MnCd₄Te₅ is characterized by a band gap of 1.72 eV.

Tc₃Mo has a band gap of 0 eV. It is a metal.

Be₂₂Tc is a metal, with no band gap.

Tc is metallic, so its band gap is 0 eV.

For TbTaO₄, the band gap is around 4.0 eV.

Tb₂O₃ is a wide-gap material with a band gap of about 3.8 eV.